Some typical values of the energy gap are 0 eV for SrPt2Sb2, 3.27 eV for Sr0.95Ti0.95Cu0.05O3, 0 eV for SrIr2, 3.17 eV for Sr2NiWO6, 1.3 eV for SrP2 and 0 eV for SrNi2As2.